| formula | value [A], lab-measured |
|---|---|
| CuI (F-43m, film): Out-of-plane lattice constant of a CuI film at the end of a Te ion implantation series (up to 3e15 ions/cm2, a few percent Te at the depth peak), down by 0.034 A from 6.075 A unimplanted; the authors attribute the fall to strain relaxation by the collision cascade and to point defects, so it is not a pure dopant size effect | 6.041 |